E_g(nickel sulphide (NiS)) = 0.15 eV. P₂Pd₃S₈'s band gap is around 2.12 eV.